Laboratory data

According to lab measurements, Rb2NaAl6F21 (C2) has a unit cell of 13.17 Å³ per atom.